compound & method & net moment [μB per formula unit] \\
\hline
MnSb (P63/mmc) & experiment & 3.6 \\
MnNiSi (Pnma) & experiment & 2.62 \\
FePt (P4/mmm) & experiment & 3.4 \\